NaSnAs (P63mc, powder, diffuse reflectance) by measurement -> smallest direct gap 0.8 eV
TlInS2 (C2/c, layered, absorption and reflection spectroscopy, 10 K) by measurement -> smallest direct gap 2.6 eV
GeS (Pnma, nanostructure, layered orthorhombic, photoluminescence, 300 K) by measurement -> smallest direct gap 1.7 eV
Ge0.97Sn0.03 (Fd-3m, 128 nm, photovoltage spectroscopy, 82 K) by measurement -> smallest direct gap 0.7 eV
BaSnO3 (Pm-3m, cubic perovskite, STEM-EELS, 300 K) by measurement -> smallest direct gap 3.6 eV